| Crystal | Band gap (eV) |
|---|---|
| NiAl | 0 |
| Al | 0 |
| Al0.2Ga0.8Sb | 0.94 |
| Cu3Al2 | 0 |
| KAl0.33Te1.67O6 | 2.05 |
| Al2Ru | 0.3 |
| Al23O27N5 | 6.2 |
| ThNi2Al3 | 0 |
| Al2Sc | 0 |
| Al0.08In1.92Se3 | 1.8 |